ZnGa6Pb5S15 is a semiconductor whose gap is 2.32 eV. What is the gap of Pb0.83Sn0.17Se? It is 0.11 eV.